| Crystal | E_g (eV) |
|---|---|
| InOOH | 3.7 |
| In3GaAs4 | 0.57 |